For CePd₂In, the band gap is zero. For CeFe₄P₁₂, E_g = 0.13 eV.